SnWO₄ (α) has a 1.7 eV band gap.

W₅Si₃ is a metal ($E_g$ = 0 eV).

W is a metal ($E_g$ = 0 eV).

Na₂W₄O₁₃ ($E_g$ = 3.1 eV) is a wide-gap material.

WC has no band gap: it is a metal.

LiLaMgWO₆ has a band gap of 3.7 eV.

Going from Mo0.91W0.09Te2 to Nd₃WO₆Cl₃, the band gap rises from 0.98 eV to 3.66 eV.

For W₂B, the band gap is zero.

What is the band gap of WP? It has none, as it is a metal.